Reported measurements

By experiment, one obtains for CuSbSe2 (Pnma, at 298 K, by electromotive force measurements) a formation enthalpy of -98.4 kJ/mol.
Measurements on TiH2 (Fm-3m) yield a formation enthalpy of -140 kJ/mol.
By experiment, one obtains for Al2SiO5 (Pnma, 298.15 K) a formation enthalpy of -2590 kJ/mol.
Measurements on TiCu (P4/nmm, powder) yield a formation enthalpy of -22.2 kJ/mol.
Measurements on K2S3 (Cmc21, powder, 298.15 K) yield a formation enthalpy of -467.3 kJ/mol.
By experiment, one obtains for PdSn4 (Ccce) a formation enthalpy of -135 kJ/mol.
By experiment, one obtains for LuClO (R-3m, powder) a formation enthalpy of -976.9 kJ/mol.
Measurements on InCuS2 (I-42d, give or take 0.034, from 902 to 1,110 K, by Knudsen-cell mass spectrometry) yield a formation enthalpy of -222 kJ/mol.
Measurements on Mo3Si (Pm-3n, 298 K) yield a formation enthalpy of -125.2 kJ/mol.
Measurements on NpBr4 (C2/m, 298.15 K) yield a formation enthalpy of -771.4 kJ/mol.
Measurements on Pd0.9In0.1 (Fm-3m, 320 K) yield a formation enthalpy of -22.61 kJ/mol.
By experiment, one obtains for In0.2Pb0.8 (Fm-3m, 315 K) a formation enthalpy of 0.7949 kJ/mol.
Measurements on MnP (Pnma, powder) yield a formation enthalpy of -103.9 kJ/mol.
By experiment, one obtains for TiCu (P4/nmm) a formation enthalpy of -22.25 kJ/mol.
Measurements on ThNi5 (P6/mmm) yield a formation enthalpy of -208.8 kJ/mol.
By experiment, one obtains for GeS2 (P21/c, at 298 K, by fluorine bomb calorimetry) a formation enthalpy of -125 kJ/mol.
By experiment, one obtains for Cs2Ba(MoO4)2 (R-3m, 298.15 K) a formation enthalpy of -3067 kJ/mol.
By experiment, one obtains for USi2 (I41/amd) a formation enthalpy of -131 kJ/mol.
Measurements on As2O3 (P21/c, 298.15 K) yield a formation enthalpy of -654.7 kJ/mol.
By experiment, one obtains for Fe4N (Pm-3m, powder, 298 K) a formation enthalpy of -12 kJ/mol.
Measurements on Ti3O5 (C2/m, 298 K) yield a formation enthalpy of -2459 kJ/mol.
Measurements on NaIO3 (Pnma, 298.15 K) yield a formation enthalpy of -481.8 kJ/mol.
By experiment, one obtains for GeBi2Te4 (R-3m) a formation enthalpy of -114 kJ/mol.
By experiment, one obtains for C18H12 (P21, 298.15 K) a formation enthalpy of 170.8 kJ/mol.